Table 3. Bandgap of some solids
Material	Eg (eV)
ZnAs2	0.92
Ba2As2S4.8Se0.2	1.92